| Material | $E_g$ (eV) |
|---|---|
| Cs2Cd3Te4 | 2.45 |
| CuGaSe0.75Te1.25 | 1.44 |
| Tl2TeI6 | 1.47 |
| Ba2TeO | 2.93 |
| Ge(BiTe2)2 | 0.2 |
| EuTe | 2.0 |